Ag2BaSiSe4 is a semiconductor. Its bandgap is approximately 1.83 eV. Si6O3H6 (Eg = 2.6 eV) is a semiconductor. For Mg2Ge0.6Si0.4, the bandgap is about 0.75 eV. The conduction band of Ce3I(SiS4)2 lies approximately 2.92 eV above its valence band. Al4SiO8 has a bandgap of around 7.7 eV. Tl2SiSe3's bandgap is about 2.1 eV.